Table 2. Energy gap of some solids
Material	E_g (eV)
zinc manganese oxide	1.7
ScV0.5P0.5O4	3.46
barium iridate (BaIrO3)	0.15
KTiAsO5	3.29
lithium nickel dioxide (LiNiO2)	0.4
Ba2Sb2O2S3	2.78